The energy gap is 0.9 eV for chromium antimony trisulfide (CrSbS3) and 0 eV for CeCrB4.